CuIn5Te8 is characterized by a bandgap of 0.94 eV.

In4Se3 and Ga0.5In0.5As have bandgaps of 0.65 and 0.72 eV, respectively.

Na2In2GeS6 has a bandgap of 3.17 eV.